Measured properties

By experiment, one obtains for NiI2 (R-3m, assuming an indirect gap, at 7 K, from a Tauc plot of photocurrent, on a thick exfoliated flake) an optical gap of 1.58 eV.
Measurements on KAg3Se2 (C2/m, roughly, an indirect gap, at an unstated temperature, by UV–vis spectroscopy) yield an optical gap of 1.0 eV.
By experiment, one obtains for Bi2S3 (Pnma, at room temperature, by diffuse reflectance, on a powder) an optical gap of 1.26 eV.
By experiment, one obtains for Ca3Fe2O5Cl2 (I4/mmm, from a direct-gap Tauc fit, at an unstated temperature, by optical absorption) an optical gap of 2.08 eV.